The accepted value for the band gap of CeO2 is 3.2 eV.

The band gap of CeBRh3 is 0 eV, as it is metallic.

For CeFe4P12, the band gap is 0.13 eV.

The band gap of CePt2Si2 is 0 eV, as it is metallic.

Ce2Ni3Si5 is metallic, so its band gap is 0 eV.

CePd2In is a metal, with no band gap.

Ce2Ge5Rh3 is a metal, with no band gap.

CeCoGe3 is a metallic conductor, and has no band gap.

CeIr5 has no band gap: it is a metal.

Ce2RhIn8 is a metallic conductor, and has no band gap.